Another example is UFe4P12, with a band gap of approximately 0.05 eV. UPS is a metal, with no band gap. URhIn5 has no band gap: it is a metal. C2RhU2 is metallic, so its band gap is 0 eV. UBe13 is a metallic conductor, and has no band gap. U has a band gap of 0 eV. It is a metal.